Strontium hafnium oxide is characterized by a band gap of 6.1 eV. The conduction band of BaHf0.45Zr0.55S3 lies around 1.88 eV above its valence band. Hafnium indium carbide is a metal (E_g = 0 eV). For HfS1.66Se0.34, the band gap is around 1.73 eV.